| Material | Band gap (eV) |
|---|---|
| Na₂In₂GeSe₆ | 2.47 |
| AgInO₂ | 1.92 |
| YPtIn | 0 |
| In₄S₅ | 0.9 |